Measured properties

| formula | value [Re fraction x of the metal atoms], experimental |
|---|---|
| TiS2 (P-3m1, powder): Largest Re fraction x at which RexTi(1-x)S2 made at 1100 C is a single solid solution, with lattice constants unchanged from TiS2 within error; samples with more Re are two-phase | 0.04 |